The band gap in MnCu2GeSe4 amounts to approximately 1.48 eV. Mn2P has no band gap: it is a metal. For Li2SrMn2N2, the band gap is zero. The band gap in Na8Mn2(Ge2Se6)2 amounts to approximately 1.95 eV. MnAlGe is a metal, with no band gap. Zn0.51Mn0.49Ga2Se4 is known to have a band gap of 2.38 eV. Co2MnGa is a metallic conductor, and has no band gap. For Hg0.85Mn0.15Se, Eg = 0.41 eV. Sr2Ti0.6Mn0.4O4 is a semiconductor whose band gap is 1.8 eV. MnSe is a semiconductor with a band gap of approximately 2.5 eV.